| Crystal | Band gap (eV) |
|---|---|
| GeSbBiTe4 | 0.2 |
| Ru2Ge3 (high-temperature) | 0.34 |
| SrNi2Ge2 | 0 |
| Cu2ZnGeS4 (orthorhombic) | 2.1 |
| CdGeP2 | 1.8 |
| K2EuGeSe5 | 1.84 |
| GeS0.46Se0.54 | 1.36 |
| Hg2GeSe4 | 1.17 |
| Tl2GeSe3 | 1.7 |
| Sr2CoGe2S6O | 2.77 |